Consider Bi₂ClIO₂, which has a gap of about 1.86 eV.

For CsIO₂F₂, $E_g$ = 4.5 eV.